| Crystal | Band gap (eV) |
|---|---|
| Zn2PN3 | 3.7 |
| ZnDy2S4 | 3.1 |
| Eu2ZnGe2S6O | 2.35 |
| ZnSb | 0.56 |